Reported measurements

composition, source, unit cell
"CuC3N4H6Cl2 (P-1, 295 K)", experimental, 11.69 Å³ per atom